YCo₉Si₄ has no forbidden gap: it is a metal.

Another example is Cs₂LiYCl₆, with a forbidden gap of around 7.5 eV.